Take the band gap of AlSnBO4 to be around 3.73 eV. Titanium monoboride (TiB) is a metal, with no band gap. Zn4B6O12Se is characterized by a band gap of 4.42 eV. Lutetium dodecaboride is metallic, so its band gap is 0 eV.